| Material | Bandgap (eV) |
|---|---|
| AgIn0.95Sn0.05O2 | 2.05 |
| K2CdSnS4 | 2.2 |
| SnSe0.8Te0.2 | 0.6 |
| Nb4Sn | 0 |
| Na3CuSnSe4 | 2.07 |
| YbCdSn | 0 |